Forbidden gap
- MnGa₂S₄: 3.47 eV
- Mn₃P: 0 eV